| composition | value [1], measured |
|---|---|
| MgO (Fm-3m): Photoelastic difference p11 - p12: inverse optical (electronic) permittivity along [100] minus that along [001], per unit of strain along [100] minus strain along [001], tension positive. Negative means the permittivity is higher along the more stretched axis | -0.248 |